ThPS is a metal, with no band gap. It takes 1.2 eV to lift an electron across the band gap of nickel phosphorus triselenide (NiPSe₃). Rb₃Ti₃P₅O₂₀ has a band gap of 3.54 eV. Consider Ag₆Ge₁₀P₁₂, which has a band gap of about 0.76 eV. The band gap in BaGe₇P₁₂ amounts to 1.6 eV. MoNiP has a band gap of 0 eV. It is a metal. The valence and conduction bands of yttrium(III) phosphide (YP) are separated by around 1.0 eV. BiPO₄ (P21/c) has a band gap of about 3.85 eV. InAs0.66P0.34 and Na₃InP₂ have band gaps of 0.7 and 1.37 eV, respectively.